ZnV2O6 (C2/m, powder, monoclinic ambient phase, 300 K) | measured | bulk modulus 129 GPa
BaTiO3 (P4mm, powder, tetragonal perovskite, 290 K) | measured | bulk modulus 124.6 GPa
ZrFe2 (Fd-3m) | measured | bulk modulus 148.2 GPa
Nb2N3 (Pnma) | measured | bulk modulus 300 GPa
KBr (Fm-3m) | measured | bulk modulus 15.4 GPa
Ni (Fm-3m, 0 K) | measured | bulk modulus 187.6 GPa
TiO2 (I41/amd, anatase, 298 K) | measured | bulk modulus 179 GPa
NaI (Fm-3m, 4.2 K) | measured | bulk modulus 17.9 GPa
Sb2Se3 (Pnma, powder) | measured | bulk modulus 30 GPa
GaTe (C2/m) | measured | bulk modulus 30 GPa
TaNbCr2O8 (P42/mnm) | measured | bulk modulus 175 GPa
Er2Sn2O7 (Fd-3m, polycrystal) | measured | bulk modulus 193 GPa